Bi2S3
Band gap: 1.3 eV

Pb5Sb4S11
Band gap: 1.32 eV

Cu2EuGeS4
Band gap: 2.32 eV

MnGa2S4
Band gap: 3.47 eV

AgAsS2
Band gap: 2.08 eV

NiCo2S4
Band gap: 0 eV

SnS0.34Se1.66
Band gap: 1.41 eV

Gd4GaSbS9
Band gap: 2.41 eV

PdS
Band gap: 1.6 eV

KGaSnS4
Band gap: 2.1 eV